Ca2ZnN2
Band-gap energy: 1.6 eV

In2O3(ZnO)3
Band-gap energy: 2.6 eV

SmZnAsO
Band-gap energy: 1.9 eV

Ag0.5In0.5ZnS2
Band-gap energy: 1.95 eV